compound, source, value [cm-1 per % strain]
"Se (P3221, nanostructure): Red shift of the E2 Raman mode (233 cm-1) of trigonal Se per 1% of uniaxial tensile strain along the c axis [0001]; a positive value means the frequency falls under tension", measured, 1.3